Cu2MnAl
Band gap: 0 eV

Hg0.85Mn0.15Se
Band gap: 0.41 eV

MnO
Band gap: 3.6 eV

LuMnO3
Band gap: 1.1 eV

LiMn2O4
Band gap: 1.2 eV

Zn0.12Mn0.88Ga2Se4
Band gap: 2.65 eV